composition	value (experimental) [muB per Mn]
In2O3 (Ia-3, film, 10 K): Approximate saturation moment per Mn(II) ion at 10 K in an In2O3 film with 6% of the cations Mn, co-doped with 9.4% Sn (In1.69Sn0.19Mn0.12O3), on soda-lime glass; the same film on pure silica was only weakly magnetic	3.7
InAs (F-43m, film): Saturation moment per Mn atom at 5 K in In1-xMnxAs, upper end of the 2.3 to 2.5 muB range found for x = 0.042 to 0.105 (all retained Mn counted as substitutional, so an underestimate)	2.5